Experiments find that Na2C3O2 (C2/c, 293 K) has a unit cell of 13.6 Å³ per atom.
Experiment gives UMn2Ge2 (I4/mmm, powder, ThCr2Si2-type tetragonal, 300 K) a unit cell of a = 3.99 Å, c = 10.81 Å.
Experiments find that BaCoS2 (Cmme, 295 K) has a unit cell of a = 6.44 Å, b = 6.49 Å, c = 8.94 Å, 23.3 Å³ per atom.
Experiment gives TaCo2Te2 (Pnma, orthorhombic layered, Pmcn setting) a unit cell of a = 6.61 Å, b = 6.57 Å.